Band gap
- Zn3Ga2Te6: 1.53 eV
- Bi2GaNbO7: 2.75 eV
- Ga1.2In0.8O3: 3.82 eV
- Li0.8Zn0.2Ge1.8Ga0.2N3: 3.54 eV
- YGa2: 0 eV
- Ga0.917In0.083As0.079Sb0.921: 0.62 eV